{"formula": "LiMgN (Fm-3m)", "source": "experimental", "unit cell": "a = 4.988 Å"}
{"formula": "C6H3F3 (C2/c, 233 K)", "source": "experimental", "unit cell": "a = 7.424 Å, b = 11.59 Å, c = 7.047 Å"}
{"formula": "LaCuSO (P4/nmm, polycrystal)", "source": "experimental", "unit cell": "a = 3.999 Å, c = 8.522 Å"}
{"formula": "KNbO3 (Pm, nanostructure)", "source": "experimental", "unit cell": "a = 4.05 Å, b = 3.992 Å, c = 4.021 Å"}
{"formula": "Zn3B2O6 (C2/c)", "source": "experimental", "unit cell": "11.16 Å³ per atom"}
{"formula": "La3VPbO8 (Cmcm, 100 K)", "source": "experimental", "unit cell": "a = 5.871 Å, b = 17.877 Å, c = 7.899 Å, 15.94 Å³ per atom"}
{"formula": "HoMn2 (Fd-3m)", "source": "experimental", "unit cell": "a = 7.5 Å, 17.58 Å³ per atom"}
{"formula": "CsAlF4 (Pnma)", "source": "experimental", "unit cell": "a = 10.558 Å, b = 6.75 Å, c = 17.595 Å, 17.42 Å³ per atom"}
{"formula": "Bi2Te2Se (R-3m)", "source": "experimental", "unit cell": "a = 4.284 Å, c = 29.669 Å"}
{"formula": "VH10SO10 (P21/c)", "source": "experimental", "unit cell": "9.28 Å³ per atom"}
{"formula": "Na0.44Mn0.95Mg0.05O2 (Pbam, doped, orthorhombic tunnel structure)", "source": "experimental", "unit cell": "a = 9.082 Å, b = 26.432 Å, c = 2.824 Å"}
{"formula": "Fe4P3H3O15 (C2/c)", "source": "experimental", "unit cell": "10.47 Å³ per atom"}
{"formula": "GeBi2Te4 (R-3m, powder)", "source": "experimental", "unit cell": "a = 4.328 Å, c = 41.358 Å"}
{"formula": "Fe2AlO4 (Fd-3m, powder)", "source": "experimental", "unit cell": "a = 8.31 Å"}
{"formula": "Mg2PO4OH (Pnma, powder, epsilon polymorph, orthorhombic, 298 K)", "source": "experimental", "unit cell": "a = 8.242 Å, b = 6.134 Å, c = 7.412 Å"}
{"formula": "K2CO3 (P21/c)", "source": "experimental", "unit cell": "15.71 Å³ per atom"}